Zn3Ga2Te6 and Zn3(PS4)2 have bandgaps of 1.53 and 3.3 eV, respectively.